Laboratory data

Si (Fd-3m, on an electron-irradiated sample, for Si) | lab-measured | positron lifetime in a vacancy 273 ps
Au (Fm-3m, for Au) | lab-measured | positron lifetime in a vacancy 210 ps